Ge0.8Si0.2 is characterized by a band gap of about 0.86 eV. For Mg2Ge0.2Si0.8, $E_g$ = 0.79 eV. The conduction band of Mg2Ge0.6Si0.4 lies approximately 0.75 eV above its valence band. Os2Si3 possesses a band gap of about 2.3 eV. Pd2Si has a band gap of 0 eV. It is a metal. What is the band gap of TaGeSi? It has none, as it is a metal.